Q: What unit cell has been measured for HCN (P21/c, 290 K)?
A: 10.90 Å³ per atom.